Some typical values of the bandgap are 2.62 eV for Zn2In2S5 and 1.51 eV for Cd0.9766Zn0.0234Te.